The forbidden gap in tin sesquisulfide amounts to 1.1 eV.

SnS0.4Se1.6 is known to have a forbidden gap of 1.41 eV.

RhSn2 is a metal (Eg = 0 eV).

Eg(Ag2MnSnS4) = 2.0 eV.

It takes 2.4 eV to lift an electron across the forbidden gap of K2Hg3Sn2S8.

SnS1.25Se0.75 has a forbidden gap of around 1.71 eV.